Experimental results

By experiment, one obtains for Co (P63/mmc, film, Fuchs) a product of resistivity and mean free path of 12 10⁻¹⁶ Ω m².